Au₂Al is a metal (Eg = 0 eV).

It takes 1.87 eV to lift an electron across the band gap of CuAlGaO₄.

Al₂La is a metal (Eg = 0 eV).

VNi₂Al is a metal, with no band gap.

HfAl₃ is a metal (Eg = 0 eV).

For AlF₃, Eg = 11.0 eV.

Al₈Fe₄Np has a band gap of 0 eV. It is a metal.

The band gap of Al₂Cu is 0 eV, as it is metallic.

Mg₃Al₂Si₃O₁₂ is characterized by a band gap of around 8.7 eV.

Al₂₃O₂₇N₅'s band gap is 6.2 eV.